Table 6. Energy gap of some solids
Material	Eg (eV)
In0.82Ga0.18As	0.54
zinc tin diarsenide	0.7
niobium monoarsenide	0
diiron arsenide (Fe2As)	0